Li2ZnSnSe4 has a 2.0 eV band gap.

ZnCd4Te5 has a band gap of 1.64 eV.

Another example is ZnSe, with a band gap of 2.7 eV.

The band gap of ZnS2 is 2.7 eV.

CsGdZnS3 (E_g = 3.7 eV) is a wide-gap material.

BaZn(SeO3)2 is a wide-gap material. Its band gap is 3.8 eV.